Experimental results

[lab-measured] KF (Fm-3m, 295 K): heat capacity = 48.8 J/(mol K)
[lab-measured] Ga0.5As0.5 (F-43m, 298 K): heat capacity = 23.43 J/(mol K)
[lab-measured] Ni2SiO4 (Pnma, olivine, 298 K): heat capacity = 123 J/(mol K)
[lab-measured] KHF2 (I4/mcm, 298.15 K): heat capacity = 76.96 J/(mol K)
[lab-measured] C2H5NO2 (P21, 298.15 K): heat capacity = 99.52 J/(mol K)
[lab-measured] TaAlO4 (C2/m, polycrystal, 273 K): heat capacity = 97.08 J/(mol K)
[lab-measured] Ca2SiO4 (Pnma, 298.15 K): heat capacity = 126.9 J/(mol K)
[lab-measured] SiO2 (P41212, 298.15 K): heat capacity = 44.94 J/(mol K)
[lab-measured] SnS (Pnma, 298.15 K): heat capacity = 49.3 J/(mol K)
[lab-measured] BaSO4 (Pnma, 298.15 K): heat capacity = 101.8 J/(mol K)
[lab-measured] NaNH2 (Fddd, 298.15 K): heat capacity = 66.2 J/(mol K)
[lab-measured] Er (P63/mmc, 298.15 K): heat capacity = 28.1 J/(mol K)
[lab-measured] MgSiO3 (Pbca, 298.15 K): heat capacity = 83.1 J/(mol K)
[lab-measured] RbI (Fm-3m, 300 K): heat capacity = 52.5 J/(mol K)
[lab-measured] Y (P63/mmc, 298.16 K): heat capacity = 26.57 J/(mol K)
[lab-measured] Re2O7 (P212121, 298.15 K): heat capacity = 166.1 J/(mol K)